Measured properties

Tl2InGaTe4 (I4/mcm, photocurrent spectrum) by measurement -> band gap 0.88 eV